Table 2. Band gap of some solids
Material	E_g (eV)
K2Cu2Sn2Se6	1.04
copper niobate (CuNb2O6)	1.9
Cu2GeS2.4Se0.6	1.57
Cu(NCS)2	1.3
YCuOSe	2.58
CuCrSnSe4	0.5
lanthanum copper oxytelluride	2.31
dicalcium cuprate (Ca2CuO3)	1.7
copper germanium selenide	0.78
BaCu13	0